Fe (Im-3m, film, 295 K): Slope of the mean 57Fe magnetic hyperfine field of bcc Fe against Sb atom fraction at 295 K, for 4 to 29 at.% Sb (negative: the field's magnitude falls as Sb is added; a hyperfine field, not a moment) | lab-measured | value -101 kOe per unit Sb atom fraction